The forbidden gap of CeZn3P3 is approximately 0.37 eV. EuNi2P2 is a metal (Eg = 0 eV). Eg(zinc phosphide) = 1.5 eV. Consider copper diphosphide, which has a forbidden gap of 1.55 eV.